What is the band gap of USbTe? It has none, as it is a metal. Take the band gap of OsSbS to be approximately 1.2 eV. Consider Cs3Bi0.4Sb1.6Br9, which has a band gap of 2.47 eV. The band gap in TmSbPd amounts to approximately 0.09 eV. The band gap of Ba4SiSb2Se11 is 1.43 eV. What is the band gap of LaRhSb? It has none, as it is a metal. Ce3Pt3Sb4 is a narrow-gap material with a band gap of 0.08 eV. Mg3Sb1.2Bi0.8 has a 0.24 eV band gap. Ba3SnSb2Se8 exhibits a band gap of 0.97 eV. The band gap in Pb9Sb8S21 amounts to 1.5 eV.